YRuO3 has a bandgap of around 0.07 eV. Vanadium dioxide possesses a bandgap of approximately 0.65 eV. Another example is FeAgO2, with a bandgap of approximately 1.82 eV. Calcium ferrite is a semiconductor. Its bandgap is around 1.9 eV. The valence and conduction bands of SrNb2V2O11 are separated by 2.01 eV. Eg(AgIn0.95Sn0.05O2) = 2.05 eV.